For BiCuOS0.5Se0.5, E_g = 0.89 eV. With a band gap of about 0.91 eV, SnS0.3Se0.7 is a semiconductor. It takes around 2.41 eV to lift an electron across the band gap of Rb2MnP2Se6. Copper cadmium tin selenide is known to have a band gap of 0.94 eV. With a band gap of 1.2 eV, CsHfCuSe3 is a semiconductor. How wide is the band gap in silver(I) selenite (Ag2SeO3)? It's approximately 3.72 eV. For titanium(IV) selenide (TiSe2), E_g = 0.08 eV. Another example is AgGaSiSe4, with a band gap of approximately 2.63 eV. Aluminium selenide (Al2Se3) has a band gap of about 3.1 eV. Hg0.85Mn0.15Se is a narrow-gap material. Its band gap is 0.41 eV.